| Material | Eg (eV) |
|---|---|
| Nb3B4 | 0 |
| VB | 0 |
| PrB2Rh2C | 0 |
| YMoB4 | 0.28 |